Table 1. Band gap of some solids
Material	E_g (eV)
bismuth cobaltite	1.7
TmV2BiO8	2.61
LiTa3(Bi2O7)2	3.5
dibismuth triselenide (Bi2Se3)	0.27
BiYWO6	2.71
PbBi2Se4	0.32
BiSbYO4Cl	2.35
bismuth(I) iodide	0.14
Cs3Bi1.34Sb0.66Br9	2.49
Bi12O15Cl6	2.54